Values from experiment

Experiment gives OsSb2Te (Im-3) a unit cell of a = 9.3 Å.
Experiments find that Na2MgH10S2O13 (P21/c) has a unit cell of 9.8 Å³ per atom.
Experiment gives MnPt5P (P4/mmm, anti-CeCoIn5-type tetragonal) a unit cell of a = 3.9 Å, c = 6.93 Å.
Experiments find that Ce2Si7Rh15 (Pm-3m, 293 K) has a unit cell of a = 8.82 Å, 14.3 Å³ per atom.
Experiment gives YRh (Pm-3m) a unit cell of a = 3.41 Å.
Experiment gives Cd2As3I (C2/c) a unit cell of 26.4 Å³ per atom.
Experiment gives HfPt3 (P63/mmc) a unit cell of a = 5.64 Å, c = 9.21 Å, 15.8 Å³ per atom.
Experiment gives As2Se3 (C2/m) a unit cell of 23.1 Å³ per atom.
Experiment gives BaHo2O4 (Pnma, powder, 0.2 K) a unit cell of a = 10.39 Å, b = 3.45 Å, c = 12.09 Å.
Experiment gives MgCN2 (R-3m, powder) a unit cell of a = 3.27 Å, c = 14.13 Å.
Experiments find that BaSbAu (P63/mmc) has a unit cell of a = 4.75 Å, c = 9.3 Å, 30.2 Å³ per atom.
Experiment gives YNbO4 (C2/c) a unit cell of a = 7.65 Å, b = 11 Å, c = 5.32 Å.
Experiments find that MnSb2O6 (P321) has a unit cell of a = 8.81 Å, c = 4.72 Å, 11.7 Å³ per atom.
Experiments find that C7H8NO3 (P-1, 298 K) has a unit cell of 9.5 Å³ per atom.
Experiments find that Fe3O4 (Fd-3m, inverse spinel) has a unit cell of a = 8.4 Å.
Experiment gives BiO2 (C2/c) a unit cell of 14.0 Å³ per atom.